Laboratory data

When GaAs0.5Sb0.5 (F-43m, photoluminescence, 300 K) is measured, the band gap is 0.74 eV.
When ZrTe5 (Cmcm, orthorhombic Cmcm, magneto-optical transmission, 2 K) is measured, the band gap is 0.01 eV.
When Zn0.99Mo0.01O (P63mc, film, Tauc plot from transmission and reflection, 295 K) is measured, the band gap is 3.28 eV.
Researchers measured Ni0.94Fe0.06O (Fm-3m, film, optical transmission) and found that its band gap is 3.42 eV.
When Ca0.98Mn0.005Nd0.01Mo0.985W0.015O4 (I41/a, doped, scheelite-type tetragonal, UV-vis diffuse reflectance, 300 K) is measured, the band gap is 3.73 eV.
Researchers measured SrPbO3 (Pnma, optical) and found that its band gap is 1.76 eV.
When ZnO (P63mc, film, wurtzite, UV-Vis spectroscopy) is measured, the band gap is 3.41 eV.
When Ti0.98Nd0.02O2 (I41/amd, doped, anatase, UV-Vis diffuse reflectance) is measured, the band gap is 3.14 eV.
Researchers measured TiFe2O5 (Cmcm, film, UV-vis absorption) and found that its band gap is 2.0 eV.
Researchers measured AlAs0.572Sb0.428 (F-43m, film, Room-temperature photoresponse of a p-i-n diode) and found that its band gap is 1.64 eV.
Researchers measured BiPO4 (P21/c, powder, diffuse reflectance) and found that its band gap is 3.92 eV.
Researchers measured CuAlS2 (I-42d) and found that its band gap is 3.46 eV.
Researchers measured InSe (R3m, gamma, layered, photoluminescence, 300 K) and found that its band gap is 1.25 eV.
Researchers measured CuInSe2 (I-42d, film, tetragonal chalcopyrite, optical absorption) and found that its band gap is 1.03 eV.
Researchers measured GaAs0.4P0.6 (F-43m, 300 K) and found that its band gap is 2.1 eV.
When CdS (P63mc, powder, hexagonal (wurtzite), UV-Vis diffuse reflectance) is measured, the band gap is 2.44 eV.
Researchers measured In4Te3 (Pnnm) and found that its band gap is 0.46 eV.
When Cd2BiVO6 (Cmc21, powder, diffuse reflectance, 295 K) is measured, the band gap is 2.78 eV.
When Ni0.98Al0.02O (R-3m, film, optical transmission) is measured, the band gap is 3.65 eV.
Researchers measured TbMn2O5 (Pbam, orthorhombic RMn2O5 type, optical spectroscopy) and found that its band gap is 1.4 eV.
When Cs3Sb0.96Bi1.04Cl9 (P321, diffuse reflectance) is measured, the band gap is 2.83 eV.
When Ba3V2O8 (R-3m, powder, UV-vis diffuse reflectance) is measured, the band gap is 3.57 eV.
When Eu(CdSb)2 (P-3m1, infrared transmission edge, 4 K) is measured, the band gap is 0.52 eV.
When Kr (Fm-3m) is measured, the band gap is 11.59 eV.
When GaP (F-43m, 300 K) is measured, the band gap is 2.26 eV.
Researchers measured TiSe2 (P-3m1, 1T, normal (undistorted) phase, ARPES) and found that its band gap is 0.08 eV.
When ZnP2 (P21/c, beta, monoclinic, exciton optical spectroscopy) is measured, the band gap is 1.6 eV.
Researchers measured Al0.47Ga0.53N (P63mc, room-temperature band-edge photoluminescence peak) and found that its band gap is 4.27 eV.
When MnTe (P63/mmc) is measured, the band gap is 1.27 eV.
Researchers measured Ne (Fm-3m) and found that its band gap is 21.48 eV.
When Al0.70Ga0.30As (F-43m, photoluminescence, 2 K) is measured, the band gap is 2.11 eV.
When Al0.66In1.34Se3 (P61, optical absorption edge) is measured, the band gap is 2.2 eV.